Reported measurements

N2 (Pa-3, 11 K) | experimental | electronic permittivity 1.51
SiO2 (P41212, in the basal plane) | experimental | electronic permittivity 2.21
CaF2 (Fm-3m, fluorite, 300 K) | experimental | electronic permittivity 2.05
TiO2 (P42/mnm, along c) | experimental | electronic permittivity 7.2
SnSe (Pnma, along c, 295 K) | experimental | electronic permittivity 16
PbI2 (P-3m1, in the basal plane, 300 K) | experimental | electronic permittivity 7.2
YAlO3 (Pnma, orthorhombic distorted perovskite (Pbnm), along a, 300 K) | experimental | electronic permittivity 3.677
CuBr (F-43m, film, zincblende, 300 K) | experimental | electronic permittivity 4.07
AlPO4 (P3121, in the basal plane) | experimental | electronic permittivity 2.32
NiO (Fm-3m, at room temperature, by infrared reflectivity, on a single crystal) | experimental | electronic permittivity 5.25
CoO (Fm-3m, 295 K) | experimental | electronic permittivity 4.98
CoF2 (P42/mnm, rutile, in the basal plane, 300 K) | experimental | electronic permittivity 2.25